Experimental results

CSe4Br2 (Pna21) was studied experimentally, and its unit cell equals a = 21.17 Å, b = 4.18 Å, c = 8.5 Å, 26.8 Å³ per atom.
As measured, YbPd (Pm-3m) is found to have a unit cell of a = 3.45 Å, 20.5 Å³ per atom.
As measured, InHg (R-3m) is found to have a unit cell of a = 3.57 Å, c = 13.17 Å, 24.3 Å³ per atom.
FeAsS (P21/c) was studied experimentally, and its unit cell equals 14.6 Å³ per atom.
RuSi (Pm-3m, powder) was studied experimentally, and its unit cell equals a = 2.91 Å.
As measured, ReO3 (Pm-3m, cubic ReO3 type) is found to have a unit cell of a = 3.75 Å.
Ca0.001Pb0.999CO3 (Pnma) was studied experimentally, and its unit cell equals a = 6.14 Å, b = 5.18 Å, c = 8.5 Å.
As measured, Na2TiGeO5 (P4/nmm) is found to have a unit cell of a = 6.67 Å, c = 5.56 Å, 13.7 Å³ per atom.
As measured, V2.263Cr0.328Ti0.407O5 (C2/c) is found to have a unit cell of a = 10.03 Å, b = 5.05 Å, c = 7 Å.
As measured, C7Cl6 (P-1, 294 K) is found to have a unit cell of 19.3 Å³ per atom.
LiFeHSO5 (P21/c) was studied experimentally, and its unit cell equals 10.1 Å³ per atom.
Y0.98Eu0.02V0.25As0.75O4 (I41/amd, 298 K) was studied experimentally, and its unit cell equals a = 7.06 Å, c = 6.29 Å.
TiGe2 (Fddd, powder) was studied experimentally, and its unit cell equals a = 8.61 Å, b = 5.03 Å, c = 8.79 Å.
YNi2B2C (I4/mmm) was studied experimentally, and its unit cell equals a = 3.53 Å.
As measured, ThPb (I41/amd) is found to have a unit cell of a = 4.54 Å, c = 11.29 Å, 29.1 Å³ per atom.
KTiAsO5 (Pna21, 293 K) was studied experimentally, and its unit cell equals a = 13.1 Å, b = 6.56 Å, c = 10.75 Å, 14.4 Å³ per atom.